Experimental results

| formula | value [per unit Ti atomic fraction], experimental |
|---|---|
| Mo (Im-3m): Approximate relative slope (1/a)(da/dx) of the bcc lattice parameter of Mo-Ti solid solutions with Ti atomic fraction x, at 80 at.% Ti, from a cubic fit to X-ray lattice parameters (positive means Ti expands the lattice). It does not apply to dilute Ti: the measured lattice parameter stays almost constant from pure Mo to about 20 at.% Ti | 0.07 |